Experimental results

As measured, KBr (Fm-3m) is found to have an electronic permittivity of 2.3.
Ar (Fm-3m) was studied experimentally, and its electronic permittivity equals 1.66.
As measured, CuI (F-43m, film, zincblende (gamma), 300 K) is found to have an electronic permittivity of 4.77.
MgSiP2 (I-42d, in the basal plane) was studied experimentally, and its electronic permittivity equals 7.423.
As measured, CdTe (F-43m) is found to have an electronic permittivity of 7.21.
As measured, NiO (Fm-3m) is found to have an electronic permittivity of 5.7.
As measured, Mn2Mo3O8 (P63mc, in the basal plane) is found to have an electronic permittivity of 6.1.
As measured, ZnCr2Se4 (Fd-3m, antiferromagnetic distorted spinel) is found to have an electronic permittivity of 7.8.
GeTe (R3m, film, rhombohedral) was studied experimentally, and its electronic permittivity equals 32.
As measured, InAs (F-43m, doped, zinc blende, 300 K) is found to have an electronic permittivity of 12.3.
As measured, Ga2O3 (C2/m, beta (monoclinic), along a) is found to have an electronic permittivity of 3.474.